{"formula": "CsB(CF4)2 (P21/m)", "source": "measured", "unit cell": "a = 5.958 Å, b = 7.628 Å, c = 8.3 Å"}
{"formula": "YbRhPb (P-62m)", "source": "measured", "unit cell": "a = 7.67 Å"}
{"formula": "Sr3Li4Ge2N6 (C2/m)", "source": "measured", "unit cell": "12.94 Å³ per atom"}
{"formula": "BaFe1.952Co0.048As2 (I4/mmm, doped, tetragonal, room-temperature phase, 300 K)", "source": "measured", "unit cell": "a = 3.96 Å, c = 13.004 Å"}
{"formula": "Nb2Se3 (P21/m)", "source": "measured", "unit cell": "a = 6.503 Å, b = 3.434 Å, c = 9.215 Å"}
{"formula": "H5C6BrN2 (P21/c, 173 K)", "source": "measured", "unit cell": "12.28 Å³ per atom"}
{"formula": "YbBi2IO4 (P4/mmm)", "source": "measured", "unit cell": "a = 3.875 Å, c = 9.548 Å, 17.92 Å³ per atom"}
{"formula": "Gd7CoI12 (R-3, 110 K)", "source": "measured", "unit cell": "a = 15.412 Å, c = 10.678 Å, 36.61 Å³ per atom"}
{"formula": "BaGa4Se7 (Pc, 93 K)", "source": "measured", "unit cell": "26.01 Å³ per atom"}
{"formula": "BaVS3 (Cmc21)", "source": "measured", "unit cell": "a = 6.757 Å, b = 11.487 Å, c = 5.599 Å, 21.73 Å³ per atom"}
{"formula": "Sm3FeGaS7 (P63, powder)", "source": "measured", "unit cell": "c = 6.058 Å"}
{"formula": "C3H7O4N2S (Cc, 150 K)", "source": "measured", "unit cell": "8.63 Å³ per atom"}
{"formula": "K3Ga3As4 (Pnna)", "source": "measured", "unit cell": "a = 6.597 Å, b = 14.792 Å, c = 10.589 Å, 25.83 Å³ per atom"}
{"formula": "Er2Ge2O7 (P41212, powder)", "source": "measured", "unit cell": "c = 12.311 Å"}
{"formula": "Pd2.672Au0.480Sn0.848 (Pm-3m)", "source": "measured", "unit cell": "a = 3.987 Å"}
{"formula": "SiNi2 (P63/mmc)", "source": "measured", "unit cell": "a = 3.805 Å, c = 4.89 Å, 10.22 Å³ per atom"}
{"formula": "C3S8 (P-1)", "source": "measured", "unit cell": "20.98 Å³ per atom"}
{"formula": "CH4N6 (P21/c, 293 K)", "source": "measured", "unit cell": "9.62 Å³ per atom"}
{"formula": "BaCo0.75Ni0.25S2 (P4/nmm, 300 K)", "source": "measured", "unit cell": "a = 4.491 Å, c = 8.926 Å"}
{"formula": "BaMg2Si2O7 (C2/c)", "source": "measured", "unit cell": "13.19 Å³ per atom"}
{"formula": "Yb2In5Au3 (Cmc21, 293 K)", "source": "measured", "unit cell": "a = 4.535 Å, b = 26.824 Å, c = 7.464 Å, 22.70 Å³ per atom"}
{"formula": "PuNi3 (R-3m)", "source": "measured", "unit cell": "a = 5 Å, c = 24.35 Å, 14.64 Å³ per atom"}
{"formula": "Bi2Te4O11 (P21/c)", "source": "measured", "unit cell": "15.40 Å³ per atom"}
{"formula": "Pb0.20Sn0.80S0.92 (Pnma, film)", "source": "measured", "unit cell": "a = 11.329 Å, b = 3.998 Å, c = 4.266 Å"}
{"formula": "MnP3H13C3NO6 (R-3, 300 K)", "source": "measured", "unit cell": "a = 9.886 Å, c = 41.171 Å, 10.76 Å³ per atom"}
{"formula": "LaCrAsO (P4/nmm, powder, 300 K)", "source": "measured", "unit cell": "a = 4.041 Å"}
{"formula": "Rb2MoO4 (C2/m)", "source": "measured", "unit cell": "20.24 Å³ per atom"}
{"formula": "NH4As4O6Br (P6/mmm)", "source": "measured", "unit cell": "a = 5.265 Å, c = 9.148 Å"}
{"formula": "V0.92Sb0.92O4 (P42/mnm, 293 K)", "source": "measured", "unit cell": "a = 4.625 Å, c = 3.04 Å"}
{"formula": "PbTe (Fm-3m, powder)", "source": "measured", "unit cell": "a = 6.478 Å"}
{"formula": "FeAs1.5Se0.5 (Pnnm, 293 K)", "source": "measured", "unit cell": "a = 5.213 Å, b = 5.947 Å, c = 2.989 Å"}
{"formula": "Cs2HgCl4 (Pnma)", "source": "measured", "unit cell": "a = 9.773 Å, b = 7.528 Å, c = 13.373 Å, 35.14 Å³ per atom"}